| Material | Band gap (eV) |
|---|---|
| V₃B₂ | 0 |
| HoB₁₂ | 0 |
| LuB₂Ru₃ | 0 |
| LaNiBN | 0 |
| InBO₃ | 5.3 |
| B₁₂As₂ | 3.47 |
| UB₁₂ | 0 |
| Mg₁₀Ir₁₉B₁₆ | 0 |
| Sr₂Mg(BO₃)₂ | 7.21 |
| BaTiO₃ | 3.22 |